It takes 0.43 eV to lift an electron across the bandgap of Ca5Ga2Sb6.

Ag0.5Ga0.5Ge0.5Se2 is a semiconductor with a bandgap of 1.86 eV.